Laboratory data

formula	highest zone-centre phonon (experimental) [cm⁻¹]
KRb2ScF6 (I4/m)	506
Zn0.982Cr2.006Al0.004O4 (Fd-3m)	688
La2CrO6 (C2/c, powder)	921
CrSBr (Pmmn, orthorhombic layered)	367.5
CdGa2S4 (I-4)	367
BaC2 (I4/mmm)	1833
RbAlCl4 (Pnma)	505
Ca(OH)2 (P-3m1, powder, brucite type)	3645
Ge0.92Sn0.08 (Fd-3m, 300 K)	294.6
GeCo2O4 (Fd-3m, ceramic, cubic normal spinel, 300 K)	760
SiO2 (P3121, alpha-quartz, 1.5 K)	1157
Ca3WO6 (P21/c, polycrystal)	810
As2Te3 (C2/m, powder, alpha, monoclinic, 300 K)	200
MoF5 (C2/m, powder, 298 K)	762
Ca0.98Mn0.02WO4 (I41/a, nanostructure)	903.6
Cu2CdGeSe4 (Pmn21, powder, 295 K)	277
Ga2O3 (C2/m, beta, monoclinic, 293 K)	767.3
La2Li0.5Cu0.5O4 (I4/mmm)	710
MgGeO3 (Pbca, powder)	903
CdO (Fm-3m, rocksalt)	262
SmN (Fm-3m, film, rock salt, 300 K)	242
CuFeO2 (R-3m, delafossite 3R rhombohedral, 300 K)	692
Ge0.84Sn0.16 (Fd-3m, 300 K)	290
Ge0.82Sn0.18 (Fd-3m, 300 K)	286.7